Table 6. Gap of some solids
Material	E_g (eV)
CeRh3C	0
MgNi3C	0
V2GeC	0
C18H14N2O2S2	2.46